What is the band gap of CsNdTa2O7? It is 4.4 eV. NdPt3Si is a metal (Eg = 0 eV). What is the band gap of NbS2? It has none, as it is a metal. For BaNb2P2O11, Eg = 3.55 eV. How wide is the band gap in Nb0.78Ta0.22CuO3? It's 1.97 eV. Nb6Sn5 is a metallic conductor, and has no band gap. Nb3Pt has a band gap of 0 eV. It is a metal. The band gap in YNbO4 amounts to about 4.4 eV. For NiNb2O6, the band gap is 2.2 eV. With a band gap of 3.95 eV, La3Ga5.5Nb0.5O14 is a wide-gap material.